Reported measurements

Ca(FeAs)2 (I4/mmm): Temperature, on cooling, of the first-order transition from tetragonal to collapsed tetragonal (short c axis) with 6.5% of the Fe in CaFe2As2 replaced by Ru; it rises with Ru content by measurement -> value 165 K
YB6 (Pm-3m): Energy splitting (barrier height, E/kB, positive) of the two-level system attributed to off-centre Y ions next to a single boron vacancy in YB6, in a crystal of composition Y0.945B5.811; not a vacancy formation energy by measurement -> value 51.4 K